Experimental results

By experiment, one obtains for Fe (Im-3m, for Fe) a positron lifetime in a vacancy of 175 ps.
Measurements on GaAs (F-43m, for a triply negative vacancy, by the paper's assignment, for Ga) yield a positron lifetime in a vacancy of 260 ps.